LaCd3P3
Energy gap: 0.73 eV

K2Cd(SeO3)2
Energy gap: 4.77 eV

ZnCd3O4
Energy gap: 2.8 eV

Cu2CdGeSe4
Energy gap: 1.2 eV

Zn0.11Cd0.89Se
Energy gap: 1.82 eV

CdSnSBr2
Energy gap: 2.72 eV